CsTe2O6 has a 1.36 eV band gap. The band gap in CsInSn2Se6 amounts to about 1.78 eV.